| Material | $E_g$ (eV) |
|---|---|
| KPb2Br5 | 4.12 |
| K3Cu3Th2S7 | 2.49 |
| K2Zn3Se4 | 3.0 |
| KSnAsS5 | 2.11 |
| KCdCO3F | 5.11 |
| KSnSb | 0.54 |
| K2Fe4O7 | 1.44 |
| KYbSiS4 | 2.34 |
| potassium | 0 |
| KGd(WO4)2 | 4.3 |